The bandgap of BaHf0.176Zr0.824S3 is around 1.88 eV.

For Hf₅Re₂₄, the bandgap is zero.

HfS1.66Se0.34 is a semiconductor. Its bandgap is 1.73 eV.

The bandgap of HfGe₂ is 0 eV, as it is metallic.

The bandgap in RbHfCuSe₃ amounts to 1.2 eV.

BaHf0.54Zr0.46S3 is known to have a bandgap of 1.94 eV.

HfRh is a metallic conductor, and has no bandgap.

How wide is the bandgap in HfS0.8Se1.2? It's around 1.54 eV.

The bandgap of Hf₃SeS₅ is approximately 1.73 eV.

Another example is Hf₂Se₃S, with a bandgap of 1.35 eV.